Energy gap
- CsTaWO6: 3.5 eV
- TaIrGe: 1.64 eV
- SnTaS2: 0 eV
- PtTa: 0 eV
- RbNdTa2O7: 4.54 eV
- La3TaO7: 4.6 eV
- LaTa3O9: 3.87 eV
- Ta2O5: 4.0 eV
- SbTaO4: 3.7 eV
- KTaN2: 2.5 eV